Sodium niobium oxide is a wide-gap material. Its band gap is around 3.4 eV.

Lu3NbO7's band gap is around 3.8 eV.

Pb2Nb2Se4O15 exhibits a band gap of 3.15 eV.

How wide is the band gap in lead magnoniobate (Pb3MgNb2O9)? It's 3.41 eV.

The band gap of niobium diselenide (NbSe2) is 0 eV, as it is metallic.

Niobium ditelluride (NbTe2) is a metallic conductor, and has no band gap.